| Crystal | Band gap (eV) |
|---|---|
| cadmium pyrotantalate | 3.35 |
| NdCuO2 | 3.14 |
| tricalcium tungstate (Ca3WO6) | 3.6 |
| calcium pyrovanadate (Ca2V2O7) | 2.67 |
| lanthanum chromium oxide | 3.21 |
| yttrium tantalate (YTaO4) | 5.1 |
| BaTeO3 (P21/m) | 3.7 |
| Ca3Fe2Cl2O5 | 2.08 |
| LuFe2O4 | 0.5 |
| Zn2Mo3O8 | 1.9 |